Copper manganese tin sulfide (Cu2MnSnS4) has a bandgap of around 1.59 eV. For CuBS2, the bandgap is about 3.61 eV. The bandgap of RbTb2CuSe4 is 1.62 eV. With a bandgap of 2.95 eV, Sr2ScO3CuSe is a semiconductor. For CuAlBr3Cl, $E_g$ = 4.39 eV. $E_g$(La5Ti2CuS5O7) = 1.9 eV.